How wide is the band gap in ZnGeN2? It's about 3.3 eV.

For HfN, the band gap is zero.